Laboratory data

## RbSn2Br5 (I4/mcm, powder, optical spectroscopy)
Measured results
optical gap: 3.2 eV

## Cs2NaFeCl6 (Fm-3m, roughly, at room temperature, by optical absorption and photoluminescence, on a single crystal)
Measured results
optical gap: 2.1 eV

## Bi1.98Ca0.02Se3 (R-3m, onset of interband absorption in infrared transmittance, 295 K)
Measured results
optical gap: 0.2 eV

## Cs2ZrBr6 (Fm-3m, nanostructure, UV-visible absorption onset)
Measured results
optical gap: 3.76 eV

## In1.995Hf0.005O3 (Ia-3, film, optical transmission)
Measured results
optical gap: 3.77 eV

## KCa2Nb3O10 (P21/m, at an unstated temperature)
Measured results
optical gap: 3.5 eV

## WS1.66Se0.40 (P63/mmc, film, 1 layer, optical absorption edge)
Measured results
optical gap: 1.85 eV

## C18H10Cl2N2O2 (P21/c, film, UV-Vis absorption onset)
Measured results
optical gap: 2.1 eV

## In2S3 (I41/amd, at an unstated temperature, on a film)
Measured results
optical gap: 2.1 eV

## LuFeO3 (P63cm, give or take 0.1, taking the gap as direct, at an unstated temperature, by optical absorption, on a film)
Measured results
optical gap: 2.0 eV

## C4H8N2O3 (P21, powder, optical absorption onset, 300 K)
Measured results
optical gap: 4.95 eV

## RbAuCl4 (C2/c, powder, layered ABX4 type, monoclinic, powder absorption spectroscopy)
Measured results
optical gap: 2.37 eV

## Sc2O3 (Ia-3, polycrystal, Tauc analysis of the UV absorption edge)
Measured results
optical gap: 5.65 eV

## C24H12 (P21/c, film, 100 nm, electron energy-loss spectroscopy)
Measured results
optical gap: 2.8 eV

## BaTi2O5 (C2, roughly, at an unstated temperature, from the optical absorption edge, on a single crystal)
Measured results
optical gap: 3.4 eV

## MoSeS (P3m1, film, 1 layer, photoluminescence of the neutral exciton, 0 K)
Measured results
optical gap: 1.78 eV